Niobium dioxyfluoride (NbO2F) (E_g = 3.2 eV) is a wide-gap material. Strontia (SrO) is an insulator. Its bandgap is approximately 5.8 eV. It takes approximately 4.8 eV to lift an electron across the bandgap of scandium niobate. Consider chromia, which has a bandgap of around 3.4 eV. The bandgap is 4.61 eV in gallium orthotantalate (GaTaO4), against 3.09 eV in Ba3Sc2Cu2Se2O5. Tantalum(V) oxide's bandgap is about 4.0 eV. The valence and conduction bands of La5Cu6.33O4S7 are separated by approximately 2.0 eV. Consider Ba2GdSbO6, which has a bandgap of 4.46 eV. How wide is the bandgap in MgCu2O3? It's 1.0 eV.